Forbidden gap
- Bi0.6Sb1.4Te3: 0.18 eV
- Sr2InSbO6: 4.2 eV